The conduction band of lithium fluoride (LiF) lies approximately 13.7 eV above its valence band. Cu3LiSn2O6 is a semiconductor with an energy gap of approximately 2.2 eV. The valence and conduction bands of trilithium bismuthide (Li3Bi) are separated by approximately 0.7 eV. Lithium platinate exhibits an energy gap of about 2.3 eV. Lithium metagermanate has an energy gap of 6.0 eV. Eg(Li3AlP2) = 2.75 eV. The energy gap of Li4CdGe2S7 (3.6 eV) is narrower than that of Li0.016Ni0.984O (3.85 eV). Li2CdSnSe4's energy gap is around 2.2 eV. LiCdP has an energy gap of 1.3 eV.